Experimental results

Cd2Te3O9 (P21/c) | measured | unit cell 13.52 Å³ per atom
TiCoSb0.75Sn0.25 (F-43m, half-Heusler, MgAgAs type, 300 K) | measured | unit cell a = 5.899 Å
ErBO3 (C2/c, 293 K) | measured | unit cell 10.79 Å³ per atom
ZrSe3 (P21/m) | measured | unit cell 23.89 Å³ per atom
SnZrS3 (Pnma) | measured | unit cell a = 9.188 Å, b = 3.717 Å, c = 13.839 Å
YSiAu (P63mc) | measured | unit cell a = 4.288 Å, c = 7.546 Å, 20.03 Å³ per atom
MnNb4S8 (P63/mmc, 2H-NbS2 intercalate with 2a x 2a Mn superstructure) | measured | unit cell a = 6.671 Å, c = 12.493 Å
AgH5C3SO2 (P21/c, 293 K) | measured | unit cell 11.01 Å³ per atom
Ni3Sn2S2 (R-3m, powder, shandite, rhombohedral, hexagonal setting, 293 K) | measured | unit cell a = 5.468 Å, c = 13.192 Å
FeH12Ru2C6Cl6O12 (P-1, 100 K) | measured | unit cell 13.86 Å³ per atom
BiTeCl (P63mc) | measured | unit cell c = 12.35 Å
C15H16Cl2N4OZn (P-1, 293 K) | measured | unit cell 11.27 Å³ per atom